Table 5. Band gap of some solids
Material	Eg (eV)
BiCuTeO	0.4
Hg0.8Cd0.2Te	0.17
YCuTe₂	0.6
rubidium hexaiodotellurate(IV) (Rb₂TeI₆)	1.43
samarium sesquitelluride	0.7
Tl₂TeBr₆	2.06
KMnCuTe₂	0.95
SnSe0.9Te0.1	0.76
LiGa0.55In0.45Te2	1.84
thulium monotelluride (TmTe)	0.3